For SnTe(PbSe)4, $E_g$ = 0.14 eV. CsPb2Cl1.77Br3.23 is a wide-gap material whose band gap is 3.91 eV. Pb2Nb2Se4O15 is known to have a band gap of 3.15 eV. How wide is the band gap in CsPb2Br5? It's 3.4 eV. Pb3Se2Br2 possesses a band gap of 1.48 eV. With a band gap of approximately 3.04 eV, Cs2PbI2Cl2 is a wide-gap material.